RbPb₂Cl₂Br₃ is known to have a band gap of approximately 3.62 eV.

Hg₃Se₂Br₂ is a semiconductor. Its band gap is around 2.22 eV.

The band gap of CuTe₂Br (1.2 eV) is narrower than that of BiOBr0.125I0.875 (1.75 eV).